| Compound | Eg (eV) |
|---|---|
| BiOBr0.625I0.375 | 1.84 |
| Tl2Mn2O7 | 1.6 |
| K3WO3F3 | 4.3 |
| Gd2InSbO7 | 2.9 |